Some typical values of the gap are 2.41 eV for Rb₂MnP₂Se₆, 0 eV for rubidium (Rb), 1.95 eV for RbPAuSe₃, 4.75 eV for Rb₂Cd(SeO₃)₂, 2.48 eV for Rb₃Sb₂Br₉ and 0.88 eV for RbSb.